Laboratory data

YMn2Si2 (I4/mmm, (001) face) | measured | Vickers hardness 5.6 GPa
Nb0.95Rh0.05 (Im-3m, load 9.81 N, 77 K) | measured | Vickers hardness 3.28 GPa
CaF2 (Fm-3m, load 0.49 N) | measured | Vickers hardness 1.87 GPa
Ti1.02S2 (P-3m1, 97.8% dense, load 0.245 N) | measured | Vickers hardness 1.11 GPa
NiAs2 (Pnnm) | measured | Vickers hardness 6.9 GPa
MnCo2Ge (Fm-3m, polycrystal, load 9.806 N) | measured | Vickers hardness 7.27 GPa
BN (F-43m) | measured | Vickers hardness 66 GPa
Zr2SnC (P63/mmc) | measured | Vickers hardness 3.5 GPa
Pt0.995Hf0.005 (Fm-3m, load 9.81 N) | measured | Vickers hardness 0.775 GPa
PtAs2 (Pa-3) | measured | Vickers hardness 11.2 GPa
Ni2B (I4/mcm) | measured | Vickers hardness 14 GPa
Cr7C3 (Pnma, polycrystal, load 9.81 N) | measured | Vickers hardness 20.2 GPa
Er2Sn2O7 (Fd-3m, polycrystal) | measured | Vickers hardness 14.4 GPa
Tl9.6Sm0.4Te6 (I4/mcm, load 0.196 N) | measured | Vickers hardness 1.17 GPa
Y2O3 (Ia-3) | measured | Vickers hardness 7.5 GPa
Pt0.911V0.089 (Fm-3m, load 9.81 N) | measured | Vickers hardness 1.61 GPa